Sm₂Ti₂S₂O₅
Bandgap: 2.0 eV

Ti₂In₅
Bandgap: 0 eV

Gd₂Ti₂S₂O₅
Bandgap: 1.88 eV

Ca0.98Mg0.02TiO3
Bandgap: 3.44 eV

Zn₂TiO₄
Bandgap: 3.44 eV

Ti₃Sb
Bandgap: 0 eV